GaInO3 has a 3.3 eV forbidden gap.

Tl2InGaTe4 has a forbidden gap of approximately 0.88 eV.

PbGa2GeS6 exhibits a forbidden gap of approximately 2.37 eV.

It takes 4.61 eV to lift an electron across the forbidden gap of GaTaO4.

AgGaSnSe4 is a semiconductor whose forbidden gap is 1.7 eV.

NdFeO3 is characterized by a forbidden gap of approximately 2.06 eV.

With a forbidden gap of about 1.5 eV, BaFe2(PO4)2 is a semiconductor.

Consider Fe0.17ZrSe2, which has a forbidden gap of 0.43 eV.

The forbidden gap in FeS amounts to about 0.1 eV.

Another example is FeSe2, with a forbidden gap of 0.9 eV.